Take the energy gap of EuGa2Te4 to be 1.1 eV. The accepted value for the energy gap of EuC4O4 is about 2.64 eV. HgEuGeSe4 possesses an energy gap of around 1.97 eV. RbEuAsS3 (Eg = 2.0 eV) is a semiconductor. For HgEuSnS4, the energy gap is around 2.14 eV. Eu3S4 is known to have an energy gap of around 1.7 eV.